Some typical values of the gap are 2.05 eV for ZrV2O7, 4.18 eV for ScV0.2P0.8O4, 2.8 eV for Y3Fe5O12, 1.31 eV for MnV2O6, 3.9 eV for La2TiZnO6 and 3.71 eV for BaBiClO2.